Experimental results

compound	value (measured) [emu/g]
NiO (Fm-3m, nanostructure, 300 K): Increase in magnetization of NiO nanoparticles on replacing 1% of the Ni by Fe, at 300 K and 30 kOe, after subtracting the linear antiferromagnetic NiO response (positive is a gain; not a low-temperature saturation moment)	0.24
NiO (Fm-3m, nanostructure, 300 K): Increase in magnetization of NiO nanoparticles on replacing 0.5% of the Ni by Fe, at 300 K and 30 kOe, after subtracting the linear antiferromagnetic NiO response (positive is a gain; not a low-temperature saturation moment)	0.11